disodium molybdate
Band gap: 4.57 eV

Zn0.95Mg0.05O
Band gap: 3.26 eV